HfOs2 is a metal (E_g = 0 eV).

HfOsP has a band gap of 0 eV. It is a metal.

How wide is the band gap in OsSbS? It's 1.2 eV.

What is the band gap of AsHfOs? It has none, as it is a metal.

Going from Ca2NiOsO6 to OsS2, the band gap rises from 0.33 eV to 2.0 eV.